{"formula": "Ca9Zn4.09Bi9 (Pbam, 120 K)", "source": "measured", "unit cell": "c = 4.63 Å"}
{"formula": "LaCuSe2 (P21/c)", "source": "measured", "unit cell": "23.1 Å³ per atom"}
{"formula": "NpOs2 (Fd-3m, polycrystal)", "source": "measured", "unit cell": "a = 7.53 Å"}
{"formula": "CeMnGe (P4/nmm)", "source": "measured", "unit cell": "a = 4.24 Å"}
{"formula": "BiOI (P4/nmm, powder)", "source": "measured", "unit cell": "a = 4 Å, c = 9.17 Å"}
{"formula": "Mo0.85Rh0.15 (Im-3m)", "source": "measured", "unit cell": "a = 3.13 Å"}
{"formula": "KFeH8C6N3O10 (P2/c, 110 K)", "source": "measured", "unit cell": "10.7 Å³ per atom"}
{"formula": "Bi1.00Pb0.01S0.56Se0.01Te0.43 (P-3m1)", "source": "measured", "unit cell": "a = 4.25 Å, c = 23.07 Å"}